Reported measurements

composition, source, value [W fraction x of the metal sites]
"Te2Mo (P21/m, powder): Largest W fraction x at which quenched Mo1-xWxTe2 was found to be single-phase monoclinic 1T' at room temperature; samples richer in W also contained the orthorhombic Td phase", experimental, 0.04